| formula | unit cell, measured |
|---|---|
| ZrNi4Al (F-43m, powder) | a = 6.748 Å |
| LiIO3 (P42/n) | a = 9.733 Å, c = 6.157 Å, 14.58 Å³ per atom |
| NO2 (Im-3, 20 K) | a = 7.694 Å |
| FeS (P4/nmm, 298 K) | a = 3.68 Å, c = 5.031 Å, 17.03 Å³ per atom |
| C9H5Cl (P-1, 293 K) | 10.80 Å³ per atom |
| PbMg0.333Nb0.667O3 (Pm-3m, cubic perovskite (average structure), 300 K) | a = 4.04 Å |
| Pb4V2(Se2O7)3 (Fdd2, 296 K) | a = 12.215 Å, b = 25.029 Å |
| KZnB3O6 (P-1, powder, triclinic, edge-sharing BO4, 298 K) | a = 6.744 Å, b = 6.926 Å, c = 7.072 Å |
| BaEr2Te4 (Pnma) | a = 13.599 Å, b = 4.418 Å, c = 16.049 Å, 34.43 Å³ per atom |
| Co2FeGa (Fm-3m) | a = 5.737 Å |
| CH2O (P32, 293 K) | a = 7.175 Å, c = 12.742 Å, 7.89 Å³ per atom |
| Fe6W6C (Fd-3m) | a = 10.934 Å |
| Lu4Hf3O12 (R-3, polycrystal) | a = 9.622 Å, c = 8.991 Å |
| Tl2Mn2O7 (Fd-3m) | a = 9.89 Å |
| Bi2SO2 (Pnnm) | a = 3.874 Å |
| C7H14NO2 (P-1, 296 K) | 8.64 Å³ per atom |
| UCdO4 (Cmmm) | a = 6.849 Å, b = 7.023 Å, c = 3.514 Å, 14.09 Å³ per atom |
| Ce4GaSbS9 (Aea2, 293 K) | a = 13.883 Å, b = 14.3 Å, c = 14.41 Å, 23.84 Å³ per atom |
| Ba2NiC6O24N2H24 (P-1, 294 K) | 9.90 Å³ per atom |
| PdF4 (Fdd2) | a = 9.24 Å, b = 9.339 Å, c = 5.828 Å, 12.57 Å³ per atom |
| MnSb2O6 (P321) | a = 8.802 Å, c = 4.721 Å, 11.73 Å³ per atom |
| Hf3PbC2 (P63/mmc, polycrystal) | a = 3.336 Å, c = 19.766 Å |
| C6H14N18O4 (P21/c, 173 K) | a = 8.922 Å, b = 14.372 Å, c = 6.723 Å |
| KMgH3 (Pm-3m, powder, 20 K) | a = 4.01 Å |